B12Y is a metallic conductor, and has no bandgap.

BN (hexagonal) is known to have a bandgap of 5.96 eV.

For B2LaRh3, the bandgap is zero.

What is the bandgap of HoB6? It has none, as it is a metal.

ErIr4B4 has a bandgap of 0 eV. It is a metal.

Take the bandgap of Sr2Mg(BO3)2 to be around 7.21 eV.

CH6BF4N3 has a bandgap of 6.42 eV.

What is the bandgap of TaB2? It has none, as it is a metal.

OsB2 is a metal, with no bandgap.

Pb4(BO3)2SO4 is known to have a bandgap of about 3.65 eV.